The band gap is 2.05 eV for RbZnAgS2, 0 eV for AgBi2, 1.0 eV for Ag6HgSiSe6, 0.48 eV for AgPbBiSe3, 4.0 eV for AgCNO and 1.1 eV for AgTlS2.